Eg(gadolinium copper oxide) = 1.41 eV.

Another example is Cu6PS5Br, with a band gap of 2.2 eV.

Another example is copper tetracyanonickelate (CuNi(CN)4), with a band gap of about 2.7 eV.

The accepted value for the band gap of RbHfCuSe3 is around 1.2 eV.